Reported measurements

[measured] Ca0.98Cu0.02TiO3 (Pnma, 295 K): unit cell = a = 5.44 Å
[measured] K4BeP2 (R-3m): unit cell = a = 5.59 Å, c = 25.13 Å, 32.4 Å³ per atom